Laboratory data

Experiment gives In0.86939Pb0.13061 (I4/mmm, 78 K) a unit cell of c = 5.033 Å.